formula & method & value [mV] \\
\hline
WS2 (R3m, film, 1 layer, 6 K): Depth below the conduction band minimum of the lowest empty in-gap level (state I) of an isolated Cr atom substituting W in monolayer WS2, by tunnelling spectroscopy at about 6 K (bias in mV, equal to meV; positive means below the band edge; dilute Cr, about 1e10 per cm2) & experiment & 400 \\
P (Cmce, 4.6 K): Sample bias above the Fermi level (positive = empty states; 9 +/- 2 mV) of the single in-gap resonance at deeper-lying defects in p-type black phosphorus that the authors assign to single P vacancies; the Fermi level lies within 30 meV of the valence band edge. Other work assigns the same dumbbell-shaped STM feature to substitutional Sn & experiment & 9 \\